| Material | Band-gap energy (eV) |
|---|---|
| Cd2Os2O7 | 0.08 |
| Ba3In2O6 | 2.8 |
| Ba2Mn2Sb2O | 0.59 |
| NaNbO3 | 3.4 |
| Ba2YTaO6 | 4.6 |
| ScV0.6P0.4O4 | 3.2 |